MnZnTe2 (Eg = 2.0 eV) is a semiconductor. The conduction band of MnSe lies 2.5 eV above its valence band.